| Crystal | Eg (eV) |
|---|---|
| NH4H2PO4 | 6.8 |
| bismuth dioxide | 2.0 |
| Ho4O4Se3 | 1.34 |
| FeZnMo3O8 | 1.2 |